The band gap is 10.8 eV in KF, against 2.89 eV in Na0.3K0.7Ag2PS4.